formula, source, unit cell
"Er4Ga12Fe (Im-3m, 298 K)", experimental, "a = 8.47 Å, 17.9 Å³ per atom"
Ba2GaSe4 (P21/c), experimental, "a = 13.24 Å, b = 6.43 Å, c = 20.64 Å"